For Na2Te3Mo3O16, E_g = 2.95 eV. Ni3TeO6 has a 2.6 eV band gap. For MnTe, the band gap is 1.3 eV. E_g(Cd5Te4Se) = 1.43 eV. In2Cu0.9AgTe4 is a semiconductor. Its band gap is approximately 0.89 eV. For NbTe2, the band gap is zero. USbTe is a metal (E_g = 0 eV). Rh3Te4 is a metal, with no band gap. AgTe3 is metallic, so its band gap is 0 eV. Another example is MoTe2, with a band gap of 1.0 eV.